The valence and conduction bands of Li2GeO3 are separated by around 6.0 eV. V3Ge2 has a forbidden gap of 0 eV. It is a metal. Going from Cu1.96Zn0.99Ge0.28Si0.74Se4 to SrCdGeS4, the forbidden gap rises from 1.86 eV to 2.6 eV.